Forbidden gap
- CuP₂: 1.55 eV
- Na₃CuSnSe₄: 2.07 eV
- Cu₂BaGeS₄: 2.49 eV
- Cu₂CdGeSe₄: 1.2 eV
- SrCu₂O₂: 3.3 eV
- Rb₂Gd₄Cu₄S₉: 1.94 eV
- Sr0.95Ti0.95Cu0.05O3: 3.27 eV
- CuYO₂: 3.5 eV
- La₅Cu₆O₄S₇: 2.0 eV
- Cu₆PS₅Br: 2.2 eV